For Ag5Cd8, the energy gap is zero. For AgAlO2, E_g = 2.95 eV. Ag2S (monoclinic) exhibits an energy gap of 1.0 eV. For Ag2Te, E_g = 0.06 eV. AgAlS2 is known to have an energy gap of approximately 3.13 eV. AgIn5Se8 is a semiconductor whose energy gap is about 1.1 eV. CsAgCl2 has an energy gap of 4.17 eV. AgGa0.5In0.5Se2 has a 1.4 eV energy gap. For AgGaSe2, the energy gap is approximately 1.8 eV. The accepted value for the energy gap of AgGaO2 (β) is approximately 2.18 eV.